Hafnium(IV) selenide exhibits a band gap of 1.13 eV.

Eu3Ag2Ge2Se8 is known to have a band gap of about 2.0 eV.

The valence and conduction bands of rhenium selenide sulfide (ReSeS) are separated by about 1.39 eV.

Tl4GeSe4 is characterized by a band gap of 1.6 eV.

BGSe (BaGa4Se7) exhibits a band gap of 2.64 eV.

GaSe0.7Te0.3 possesses a band gap of about 1.79 eV.

Another example is BiCuOS0.5Se0.5, with a band gap of 0.89 eV.

Neodymium monoselenide (NdSe) is a metal ($E_g$ = 0 eV).

Titanium(IV) selenide (TiSe2) possesses a band gap of 0.08 eV.

Gold monoselenide is a semiconductor whose band gap is approximately 0.6 eV.